The energy gap is 2.48 eV for Zn0.05Cd0.95S, 1.95 eV for Cu1.92Zn0.98Ge0.18Si0.85Se4, 1.56 eV for Cd0.908Zn0.092Te, 4.68 eV for zinc orthogermanate (Zn₂GeO₄), 2.78 eV for Zn0.24Ga0.76N0.76O0.24 and 0 eV for AuZn.